scandium sesquisulfide
Energy gap: 2.8 eV

Ba2ScSbO6
Energy gap: 4.2 eV

ZnSc2Se4
Energy gap: 1.35 eV

ScV0.3P0.7O4
Energy gap: 3.94 eV

Sr3Sc2Ag2Se2O5
Energy gap: 2.4 eV

B12Sc
Energy gap: 0 eV